| Compound | $E_g$ (eV) |
|---|---|
| germanium(II) telluride (GeTe) | 0.7 |
| UPt4Ge12 | 0 |
| barium digermanide (BaGe2) | 1.0 |
| germanium monoarsenide | 0.8 |